formula, source, unit cell
Ga (Cmce), measured, "a = 4.511 Å, b = 7.645 Å, c = 4.517 Å, 19.47 Å³ per atom"
"Nb0.9Ti0.1S2 (R3m, 3-layer polytype)", measured, "a = 3.33 Å, c = 17.887 Å"
"Cu(ReO4)2 (C2/m, 295 K)", measured, a = 10.181 Å
YbO (Fm-3m), measured, "a = 4.86 Å, 14.35 Å³ per atom"
"Ca(MnSb)2 (P-3m1, 120 K)", measured, "a = 4.52 Å, c = 7.456 Å"
"Li4Ca3Si2N6 (C2/m, 295 K)", measured, c = 5.977 Å
PdSe2 (C2/c), measured, "a = 10.928 Å, b = 4.154 Å, c = 6.71 Å"
OsO2 (P42/mnm), measured, "a = 4.5 Å, c = 3.184 Å"
Th2BPO8 (P21/c), measured, 11.22 Å³ per atom
"C7H7BrN2O (P-1, 295 K)", measured, 10.96 Å³ per atom
"NiH12C6N4Cl2O2 (Pbca, 293 K)", measured, "a = 7.934 Å, b = 15.564 Å, c = 9.118 Å, 10.43 Å³ per atom"
"C8H8ClNO2 (P21, 293 K)", measured, 10.68 Å³ per atom
"SmMn2Ge2 (I4/mmm, powder)", measured, "a = 4.064 Å, c = 10.892 Å"
"Ni1.9Pt0.1MnGa (Immm, 3M-like incommensurate premartensite PM(T1), 240 K)", measured, "a = 4.134 Å, b = 5.842 Å, c = 4.133 Å"
Zr0.222Hf0.778SiO4 (I41/amd), measured, c = 5.962 Å
Re0.3Rh0.7 (P63/mmc), measured, "a = 2.719 Å, c = 4.348 Å"